CoB (Pnma): Ferromagnetic Curie temperature of Co0.75Mn0.25B, that is CoB with 25% of the Co replaced by Mn by measurement -> value 236 K
Zr(Fe2Si)2 (P42/mnm, polycrystal): Neel temperature of long-range antiferromagnetic (spin-density-wave) order with 46% of the Si replaced by Ge, ZrFe4(Si0.54Ge0.46)2; it rises with Ge content from short-range order at about 6 K in ZrFe4Si2 by measurement -> value 23 K
Na2Mn3Cl8 (R-3m, powder): Second-neighbour Mn-Mn exchange J2 in the kagome plane, fitted to measured data; H = -sum over pairs (each once) of J Si.Sj plus a fixed dipolar term, spin length sqrt(S(S+1)) with S = 5/2, positive is ferromagnetic by measurement -> value 0.02 K